- LiTaO3 (R3c): Activation energy of Li self-diffusion in congruent (Li-deficient) LiTaO3, 150-800 °C, identified with the migration barrier of a Li vacancy (not its formation energy); one Arrhenius law fits both LiTaO3 and LiNbO3 within error: value (measured) 1.35 eV